{"formula": "CuSbS2 (Pnma): Axial modulus K0a for shortening of the a axis (6.02 A) of Pnma CuSbS2 under hydrostatic pressure up to 10.7 GPa, second-order Birch-Murnaghan fit; volume-like convention, so the linear compressibility is 1/(3 K0a)", "source": "measured", "value [GPa]": 49}
{"formula": "CuGeO3 (Pmma, orthorhombic Pbmm (phase I)): upper pressure limit of phase I before first-order I-II transition", "source": "measured", "value [GPa]": 6}
{"formula": "AgInTe2 (I-42d, powder, chalcopyrite to high-pressure phase): onset of chalcopyrite to non-cubic high-pressure phase on compression, from jump in 115In quadrupole interaction", "source": "measured", "value [GPa]": 3}
{"formula": "P (Cmce, powder, A17 orthorhombic to A7 rhombohedral, 300 K): onset of A17 to A7 transition on compression", "source": "measured", "value [GPa]": 5}
{"formula": "Ga2Se3 (Cc): Hydrostatic pressure at which the band gap of vacancy-ordered beta-Ga2Se3 almost stops widening under compression: dEg/dP, positive at ambient pressure, falls gradually to about zero here (the highest pressure measured), which the authors take to suggest a direct-to-indirect crossover", "source": "measured", "value [GPa]": 7}
{"formula": "LaCrSb3 (Pbcm, orthorhombic Pbcm): full suppression of ferromagnetism (FM to PM), no structural transition", "source": "measured", "value [GPa]": 26.5}
{"formula": "TiH2 (I4/mmm): Upper bound on the pressure at which compression turns cubic (Fm-3m) TiH2 into the tetragonal I4/mmm phase, which then persists up to 90 GPa", "source": "measured", "value [GPa]": 0.6}
{"formula": "HgBr2 (Cmc21, powder): Pressure above which compressed HgBr2 (Cmc21 at ambient pressure) has left its molecular structures and forms phase IV, a trigonal modulated CdI2-type layer structure; it is reached through intermediate molecular phases, not directly from Cmc21", "source": "measured", "value [GPa]": 3.9}
{"formula": "NbOI2 (C2, ferroelectric (C2) to paraelectric (C2/m)): FE to PE, onset of mixed-phase region on compression", "source": "measured", "value [GPa]": 2}
{"formula": "GaCuO2 (R-3m): Onset pressure, on compression, of the irreversible transition out of the delafossite phase, which changes the copper environment but not the gallium one", "source": "measured", "value [GPa]": 24}
{"formula": "Al (Fm-3m): Pressure above which bcc Al appears on static compression (hcp to bcc step of the fcc-hcp-bcc sequence; hcp still seen at 380 GPa)", "source": "measured", "value [GPa]": 360}
{"formula": "Ti (P63/mmc, polycrystal, load 4.9 N, Vickers): Vickers hardness at 4.9 N load of Ti after the change from hcp to omega (P6/mmm), at ambient conditions (the hcp starting material: 1.51 GPa)", "source": "measured", "value [GPa]": 2.41}
{"formula": "Cd2Re2O7 (Fd-3m, powder, distorted pyrochlore): recovery of inversion symmetry at low temperature", "source": "measured", "value [GPa]": 4.2}
{"formula": "MnS2 (Pa-3): Upper end of the pressure range (4 to 12 GPa) over which dilute Fe2+ (2% or less) in place of Mn in MnS2 changes from high spin, its state at ambient pressure, to low spin as pressure rises", "source": "measured", "value [GPa]": 12}
{"formula": "Ni2B (I4/mcm): Bulk modulus B0 = -V dP/dV of tetragonal Ni2B at zero pressure, from its compression under applied pressure (positive: the volume shrinks as pressure rises)", "source": "measured", "value [GPa]": 236.8}
{"formula": "Na3SbS4 (I-43m, powder): Pressure at which tetragonal Na3SbS4 transforms into the cubic phase on compression (displacive transition; the cubic phase is the one found above this pressure)", "source": "measured", "value [GPa]": 2.9}
{"formula": "Sb2Se3 (Pnma, orthorhombic Pbnm): insulator to metal-like electronic transition without change of crystal structure (approximate)", "source": "measured", "value [GPa]": 3}
{"formula": "PbSe (Fm-3m, 300 K): Approximate room-temperature pressure at which PbSe transforms on compression from the intermediate orthorhombic phase to the CsCl-type (Pm-3m) phase", "source": "measured", "value [GPa]": 16}
{"formula": "Ca2CuO3 (Immm, powder): Pressure up to which the ambient Cu-O chain structure persists on compression with no structural phase transition (the highest pressure reached, so a lower bound on any transition pressure)", "source": "measured", "value [GPa]": 34}
{"formula": "AlH3 (R-3c, powder, 295 K): Approximate pressure at which the c/a ratio of alpha-AlH3 shows a reversible anomaly, with no jump in volume, on room-temperature compression; the author attributes it to the onset of a subtle monoclinic distortion, which other studies have not confirmed", "source": "measured", "value [GPa]": 2.5}
{"formula": "Sr3Ir2O7 (Ccce, low-pressure bilayer Ruddlesden-Popper to monoclinic C2): first-order structural transition to high-pressure C2 phase", "source": "measured", "value [GPa]": 53}
{"formula": "InN (P63mc, 600 K): Pressure at which the rocksalt phase appears on compressing wurtzite InN at 600 K (pure wurtzite at 10 GPa, pure rocksalt at 14.5 GPa)", "source": "measured", "value [GPa]": 11.5}
{"formula": "Ir (Fm-3m, powder): Zero-pressure bulk modulus B0 = -V dP/dV of fcc Ir, from a third-order Birch-Murnaghan fit to cell volume against quasi-hydrostatic pressure up to 137 GPa (fitted with V0 = 56.48 A^3 per 4-atom cell and B0' = 5.3); positive means the cell shrinks under pressure", "source": "measured", "value [GPa]": 339}
{"formula": "Sn (I41/amd): Pressure above which β-Sn transforms at room temperature to body-centred γ-Sn, which is at first a tetragonally distorted form of bcc (bct) and becomes cubic only at higher pressure", "source": "measured", "value [GPa]": 10.8}
{"formula": "Bi2Se3 (R-3m, rhombohedral phase I to monoclinic phase II, 300 K): onset of R-3m to sevenfold C2/m transition, completed just above 10 GPa", "source": "measured", "value [GPa]": 9.5}
{"formula": "P (Cmce, orthorhombic to rhombohedral A7, 300 K): orthorhombic to rhombohedral, from appearance of new Raman modes", "source": "measured", "value [GPa]": 4.6}
{"formula": "P (Cmce, powder, orthorhombic A17 to rhombohedral A7): A17 to A7, onset of phase coexistence on compression", "source": "measured", "value [GPa]": 5}
{"formula": "NiS2 (Pa-3, pyrite): antiferromagnetic metal to paramagnetic metal, T to 0 limit (approximate)", "source": "measured", "value [GPa]": 7}
{"formula": "ZnSe (F-43m, powder, zinc-blende, 300 K): semiconductor-metal transition, zinc-blende (B3) to rock salt (B1), from LO mode disappearance", "source": "measured", "value [GPa]": 14.4}
{"formula": "TaSe2 (P63/mmc, 10 K): Critical hydrostatic pressure above which the charge-density-wave superlattice of 2H-TaSe2 is gone at 10 K (it orders at 122 K at ambient pressure)", "source": "measured", "value [GPa]": 19.9}
{"formula": "ZnS (F-43m, zinc blende): zinc blende to rocksalt", "source": "measured", "value [GPa]": 15}
{"formula": "TiC (Fm-3m, powder, 300 K): Resistance of the cubic TiC cell volume to pressure, K0 = -V dP/dV at zero pressure and 300 K (positive: the cell shrinks), from a Birch-Murnaghan fit to P-V-T data up to 8.1 GPa with K0' fixed at 4; uncertainty 6 GPa", "source": "measured", "value [GPa]": 268}